Band gap
- AgPbBiTe3: 0.28 eV
- KAg3Se2: 1.0 eV
- Ag8SiSe6: 0.97 eV
- Ag0.25Zn0.75: 0 eV